CsCa₂Nb₃O₁₀ is known to have a gap of approximately 3.65 eV. Nb₅Si₃ has a gap of 0 eV. It is a metal. What is the gap of NbSe₂? It has none, as it is a metal. YNbO₄ exhibits a gap of 4.4 eV. Consider LaNb₃O₉, which has a gap of about 3.22 eV. Nb₃Br₈ is a narrow-gap material. Its gap is around 0.37 eV. LiNb0.25Ta0.75O3 is a wide-gap material. Its gap is around 4.18 eV. The accepted value for the gap of Na0.5Bi2.5Nb2O9 is approximately 3.46 eV. Pb₃Nb₂O₈ is known to have a gap of around 2.72 eV. What is the gap of Nb₃Ir? It has none, as it is a metal.